The forbidden gap is 0.96 eV for Cu0.88Ag0.1InTe2, 1.59 eV for Cu₂GeS₃, 0.89 eV for BiCuOS0.5Se0.5, 0 eV for YMg₂Cu₉, 2.23 eV for LiCu₃TiS₄ and 3.2 eV for Cu₂PHO₅.